The energy gap in VOCl amounts to 2.0 eV. Consider Mn2V2O7, which has an energy gap of approximately 1.75 eV.